Magnesium metaniobate (MgNb₂O₆) is a wide-gap material. Its bandgap is around 4.2 eV. La₅Cu₆O₄S₇ is known to have a bandgap of approximately 2.0 eV. With a bandgap of 3.8 eV, Rb₂LiVO₄ is a wide-gap material. Rb1.56Ni0.78Ti7.22O16's bandgap is approximately 2.45 eV. BiMn₂O₅ exhibits a bandgap of 1.2 eV. Consider Bi₂InTaO₇, which has a bandgap of about 2.81 eV.